MnB₂ has no band gap: it is a metal. For GdMnO₃, the band gap is 1.2 eV. The accepted value for the band gap of Mn(SbO₂)₂ is 2.65 eV. Mn₂Al₃ is a metal, with no band gap.